For Cd2BiVO6, the band gap is 2.78 eV. VO2 has a band gap of around 0.65 eV. With a band gap of 0.48 eV, V2PO5 is a narrow-gap material. LuVO4 has a band gap of approximately 3.8 eV. It takes around 0.07 eV to lift an electron across the band gap of CaV2O4. It takes about 2.2 eV to lift an electron across the band gap of Cu2V2O7.